{"formula": "Sn (Fd-3m, diamond cubic (alpha))", "source": "lab-measured", "bulk modulus [GPa]": 43}
{"formula": "MoB2 (R-3m, powder)", "source": "lab-measured", "bulk modulus [GPa]": 296}